RuS₂ is a semiconductor. Its band gap is 1.3 eV. CeRu₄As₁₂'s band gap is 0.1 eV. The band gap of PrRu₄As₁₂ is 0 eV, as it is metallic. LuB₂Ru₃ is a metal (E_g = 0 eV). CeRu₂Si₂ is a metallic conductor, and has no band gap. Ru₂Ge₃ (high-temperature) possesses a band gap of about 0.34 eV. What is the band gap of B₄LuRu₄? It has none, as it is a metal. The valence and conduction bands of RuGe are separated by about 0.15 eV. LaRu₂P₂ is metallic, so its band gap is 0 eV. What is the band gap of RuO₂? It has none, as it is a metal.